Take the band gap of Ag2BiO3 to be about 1.25 eV. Take the band gap of AgPbBiTe3 to be 0.28 eV. How wide is the band gap in BiSCl? It's 1.89 eV. The band gap in Ca5Bi2(NH)2 amounts to about 0.94 eV. What is the band gap of SrPd2Bi2? It has none, as it is a metal. The band gap of Bi12SnO20 is approximately 2.86 eV.